Experiments find that Ti0.47V0.53 (Im-3m, 298 K) has an elastic constant C11 of 167.6 GPa.
Experiment gives NaCl (Fm-3m, 300 K) an elastic constant C11 of 49.6 GPa.
Experiments find that MnSi (P213, B20 cubic, 6.5 K) has an elastic constant C11 of 321 GPa.
Experiments find that CoPt3 (Pm-3m, L12 ordered (Cu3Au type), 300 K) has an elastic constant C11 of 297 GPa.
Experiments find that NiO (Fm-3m) has an elastic constant C11 of 270 GPa.
Experiment gives AlPO4 (P3221) an elastic constant C11 of 64 GPa.
Experiment gives BeO (P63mc, 300 K) an elastic constant C11 of 460.6 GPa.
Experiment gives Si (Fd-3m, diamond cubic, 300 K) an elastic constant C11 of 165.7 GPa.
Experiment gives GaN0.99O0.01 (P63mc, doped, wurtzite, 293 K) an elastic constant C11 of 361.9 GPa.
Experiment gives KP(HO2)2 (I-42d, 295 K) an elastic constant C11 of 73.1 GPa.
Experiments find that Gd (P63/mmc) has an elastic constant C11 of 67.83 GPa.
Experiment gives Nb3Sn (Pm-3n, 300 K) an elastic constant C11 of 253.8 GPa.
Experiment gives Ho (P63/mmc, 295 K) an elastic constant C11 of 76.5 GPa.
Experiment gives UO2 (Fm-3m, 300 K) an elastic constant C11 of 395 GPa.
Experiment gives Nb0.91Mo0.09 (Im-3m, 4.2 K) an elastic constant C11 of 260.3 GPa.
Experiments find that PbTiO3 (P4mm, perovskite, 300 K) has an elastic constant C11 of 235 GPa.